| Compound | $E_g$ (eV) |
|---|---|
| CsZnAgS₂ | 2.12 |
| Pb₉Sb₈S₂₁ | 1.5 |